Measured properties

Measurements on Bi4Ge3O12 (I-43d, cubic eulytite, 300 K) yield a highest zone-centre phonon of 816 cm⁻¹.